| Crystal | E_g (eV) |
|---|---|
| BiPdTe | 0 |
| PdTe | 0 |
| V3Pd | 0 |
| U2Pd2In | 0 |
| Pd2SnU2 | 0 |
| EuPd2Sb2 | 0 |
| Pd3B | 0 |
| Nb2PdSe5 | 0 |
| Bi2Pd | 0 |
| TmSbPd | 0.09 |